The accepted value for the bandgap of CeVO4 is 1.8 eV.

YVSe2O8 has a bandgap of 2.7 eV.